Measured properties

## CaRhO3 (Cmcm, with weak ferromagnetism, at low temperature)
Measured results
magnetic order: antiferromagnetic

## NaFeF3 (Cmcm, at low temperature)
Measured results
magnetic order: antiferromagnetic

## Ga0.125Ge0.875V4S8 (Imm2)
Measured results
magnetic order: antiferromagnetic

## HgCr2Se4 (Fd-3m, cubic spinel)
Measured results
magnetic order: ferromagnetic

## FePO4 (P3121, by neutron diffraction, on a powder, at low temperature)
Measured results
magnetic order: antiferromagnetic

## GeHoRh (Pnma, at 2 K, by magnetisation measurements, on a polycrystal)
Measured results
magnetic order: antiferromagnetic

## TbMn2Si2 (I4/mmm, with Mn moments canted between layers)
Measured results
magnetic order: ferrimagnetic

## AlVFe2 (Fm-3m)
Measured results
magnetic order: none

## BaNi2P2 (I4/mmm, from 4 to 300 K, by vibrating-sample magnetometry, on a polycrystal)
Measured results
magnetic order: none

## CeRhIn4.84Sn0.16 (P4/mmm, tetragonal HoCoGa5-type)
Measured results
magnetic order: antiferromagnetic

## Y3Cu9(OH)19Cl8 (R-3, rhombohedral anisotropic kagome, 1.55 K)
Measured results
magnetic order: antiferromagnetic

## EuF2 (Fm-3m, by Mössbauer spectroscopy, at low temperature)
Measured results
magnetic order: antiferromagnetic

## GdCuSn (P63mc, from the magnetic susceptibility, on a polycrystal, at low temperature)
Measured results
magnetic order: antiferromagnetic

## GdRu2Zn20 (Fd-3m, cubic CeCr2Al20 type)
Measured results
magnetic order: ferromagnetic

## CsFe2As2 (I4/mmm, down to 2 K, by magnetic susceptibility, on a single crystal)
Measured results
magnetic order: none

## MnI2 (P-3m1, in a proper screw with k = (0.181, 0, 0.439), at low temperature)
Measured results
magnetic order: antiferromagnetic

## K(NiS)2 (I4/mmm, down to 5 K, by neutron diffraction, on a powder)
Measured results
magnetic order: none

## Gd3Cu4Sn4 (Immm, by magnetic susceptibility and Mössbauer spectroscopy, on a polycrystal, at low temperature)
Measured results
magnetic order: antiferromagnetic

## BaYMn2O5 (P4/nmm, down to 100 K, by neutron diffraction)
Measured results
magnetic order: ferrimagnetic

## TbGa2 (P6/mmm, incommensurate, with k = (1/3, 1/3, 0.189), by neutron diffraction, on a powder, at low temperature)
Measured results
magnetic order: antiferromagnetic

## Fe3P2H16O16 (C2/m, by neutron diffraction)
Measured results
magnetic order: antiferromagnetic

## KCr3O8 (C2/m, by magnetic susceptibility)
Measured results
magnetic order: antiferromagnetic

## TbMn2O5 (Pbam, orthorhombic RMn2O5 type)
Measured results
magnetic order: antiferromagnetic

## YTiO3 (Pnma, orthorhombic GdFeO3-type perovskite)
Measured results
magnetic order: ferromagnetic